Chromium(III) chloride (CrCl₃) is a semiconductor. Its band gap is around 3.0 eV. For Cs2SnCl2.57Br3.43, the band gap is approximately 3.51 eV. The band gap of Ca₃Fe₂Cl₂O₅ is 2.08 eV. The band gap in C₁₆H₂₄Br₂Cl₂CuN₂ amounts to about 2.09 eV.